Laboratory data

- ZrNi2 (Fd-3m): unit cell (experimental) a = 6.92 Å, 13.8 Å³ per atom
- ZnSiAg2O4 (Pc): unit cell (experimental) 13.0 Å³ per atom
- Ca2ZnN2 (I4/mmm): unit cell (experimental) a = 3.58 Å, c = 12.66 Å, 16.3 Å³ per atom
- SrC2 (C2/c): unit cell (experimental) 19.3 Å³ per atom
- KGe3As3 (Pnma): unit cell (experimental) a = 9.99 Å, b = 3.77 Å, c = 18.61 Å
- RbNdTe4 (P4/nbm): unit cell (experimental) a = 6.92 Å, c = 9.06 Å, 36.1 Å³ per atom
- La2O2Fe2OS2 (I4/mmm, powder, body-centred tetragonal layered oxychalcogenide, 300 K): unit cell (experimental) a = 4.04 Å, c = 17.89 Å
- ZrAg2Se2O6F2 (Cmce, 293 K): unit cell (experimental) a = 7.36 Å, b = 31.45 Å, c = 6.27 Å, 14.0 Å³ per atom